Band-gap energy
- Ga2.5As1.5Se1.5: 1.6 eV
- FeAs2: 0.2 eV
- As4S4: 2.5 eV
- RbZn4As3: 0.58 eV
- CeRu4As12: 0.1 eV
- BaMn2As2: 0.86 eV